| Compound | E_g (eV) |
|---|---|
| Cu2GeS1.8Se1.2 | 1.43 |
| Sr4V2(Se2O7)3 | 2.66 |
| AgCd2GaSe4 | 1.7 |
| Y4Ti(SeO)4 | 0.32 |
| Cs6Sn2Se4(PSe5)2 | 2.09 |
| Ba2GdInSe5 | 2.24 |